Values from experiment

composition & method & value [muB per metal atom (Mo and Mn)] \\
\hline
GaMo2C (P63/mmc, film, 3 K): Magnetic moment per metal atom (averaged over Mo and Mn) at 3 K in an in-plane field of 5 T, not yet saturated, of Mo2GaC with half of the Mo replaced by Mn; undoped Mo2GaC is nonmagnetic & experiment & 0.66 \\